For NaTePO5, Eg = 3.83 eV.

The accepted value for the energy gap of Cs2NaFeCl6 is approximately 2.07 eV.